The conduction band of NdCrO₃ lies 3.1 eV above its valence band.

Yb₂O₃ is known to have a band gap of 4.9 eV.